| Compound | $E_g$ (eV) |
|---|---|
| SnB2O3F2 | 5.1 |
| LaSeF (P4/nmm) | 2.2 |
| RbPbCO3F | 4.1 |
| LiCaAlF6 | 12.65 |
| Ba5(BO3)3F | 5.3 |
| AgF2 | 2.2 |